Values from experiment

compound	unit cell (measured)
Fe3.3Ge (P63/mmc)	a = 5.176 Å, c = 4.222 Å
MnC2O6 (C2/c)	14.68 Å³ per atom